With a band gap of around 2.21 eV, K3Ta2S11 is a semiconductor.

K2ZnTe2 exhibits a band gap of around 3.0 eV.